Values from experiment

According to lab measurements, CaHCl (P4/nmm, at 298 K) has a formation enthalpy of -504 kJ/mol.
According to lab measurements, PbI2 (P-3m1) has a formation enthalpy of -176 kJ/mol.
According to lab measurements, U3Si2 (P4/mbm) has a formation enthalpy of -166 kJ/mol.
In the laboratory, Co2Si (Pnma, powder, 298 K) shows a formation enthalpy of -123 kJ/mol.
According to lab measurements, NaBH4 (Fm-3m, 298.15 K) has a formation enthalpy of -189 kJ/mol.
In the laboratory, H2C2O4 (Pbca, powder, 298.15 K) shows a formation enthalpy of -829 kJ/mol.
According to lab measurements, CsI3 (Pnma, 298.15 K) has a formation enthalpy of -362 kJ/mol.
In the laboratory, Nd2TeO6 (P212121, at 298 K, from vapour pressures and drop calorimetry) shows a formation enthalpy of -2430 kJ/mol.
According to lab measurements, SmPO4 (P21/c, powder, monazite, 298.15 K) has a formation enthalpy of -1970 kJ/mol.
According to lab measurements, LaZn4 (Cmcm, give or take 0.031, at 298 K, by solution calorimetry in tin) has a formation enthalpy of -162 kJ/mol.
According to lab measurements, MnSe (Fm-3m, give or take 0.054, at 298 K, by Knudsen effusion) has a formation enthalpy of -156 kJ/mol.
According to lab measurements, CdSe (P63mc, at 298 K, from vapour pressures and emf measurements) has a formation enthalpy of -144 kJ/mol.
According to lab measurements, NaClO3 (P213, 298.15 K) has a formation enthalpy of -366 kJ/mol.
In the laboratory, Fe3C (Pnma, powder) shows a formation enthalpy of 19 kJ/mol.